Reported measurements

composition, source, unit cell
MnTl2GeTe4 (I-42m), experimental, "a = 8.399 Å, c = 6.963 Å"
"C8H10CdO12 (P-1, 291 K)", experimental, 9.99 Å³ per atom
"Li3NbO4 (C2/m, 20 K)", experimental, 9.39 Å³ per atom
CdCr2Se4 (Fd-3m), experimental, a = 10.733 Å
BaC4O4 (I4/mcm), experimental, "a = 6.359 Å, c = 12.408 Å, 13.94 Å³ per atom"
ErInCu2 (Fm-3m), experimental, "a = 6.552 Å, 17.58 Å³ per atom"
"ThZr2F12 (C2/m, 293 K)", experimental, 13.59 Å³ per atom
"SnH10C4SO2 (Pnma, 293 K)", experimental, "a = 9.31 Å, b = 7.671 Å, c = 11.045 Å, 10.96 Å³ per atom"
ThTaN3 (Pm-3m), experimental, a = 4.02 Å
"GeS2 (P42/nmc, powder)", experimental, "a = 3.469 Å, c = 10.975 Å"
NbIr3 (Pm-3m), experimental, "a = 3.89 Å, 14.72 Å³ per atom"
PbO (Pbcm), experimental, b = 5.476 Å
"YCuOSe (P4/nmm, powder, tetragonal layered LaCuOS-type)", experimental, "a = 3.879 Å, c = 8.731 Å"
"C14H18Br2N2Pd (P-1, 100 K)", experimental, "a = 7.746 Å, b = 7.879 Å, c = 7.913 Å"
"C (Fd-3m, 293 K)", experimental, "a = 3.567 Å, 5.67 Å³ per atom"
"LaNiO3 (R-3c, powder, 298 K)", experimental, "a = 5.456 Å, c = 13.143 Å"
Ho (P63/mmc), experimental, "a = 3.577 Å, c = 5.616 Å"
PbS (Fm-3m), experimental, "a = 5.93 Å, 26.07 Å³ per atom"
ScAu (Pm-3m), experimental, "a = 3.37 Å, 19.14 Å³ per atom"
FeCuPt2 (P4/mmm), experimental, "a = 3.891 Å, c = 3.577 Å"
"CoH13C6N2Cl3 (P21, 293 K)", experimental, 10.27 Å³ per atom
"TaCo2Te2 (Pnma, orthorhombic layered, Pmcn setting)", experimental, "a = 6.612 Å, b = 6.574 Å"
"CuC8H6N2Cl2 (C2/m, monoclinic, 300 K)", experimental, "a = 13.237 Å, b = 6.935 Å, c = 9.775 Å"
"V2H (C2/m, powder, 300 K)", experimental, "a = 4.457 Å, b = 3.002 Å, c = 4.476 Å"